Values from experiment

ScCuCa0.01O2 (R-3m) | measured | unit cell a = 3.22 Å, c = 17.11 Å